The gap is 0 eV for LaIrGe3, 1.07 eV for Cs2ZnGe3Te8, 0.28 eV for Pb0.88Ge0.12Se and 0 eV for LaCrGe3.